Band gap
- CaMg2AlN3: 3.54 eV
- YAl3(BO3)4: 7.5 eV
- CuAlBrCl3: 4.39 eV
- Li3AlP2: 2.75 eV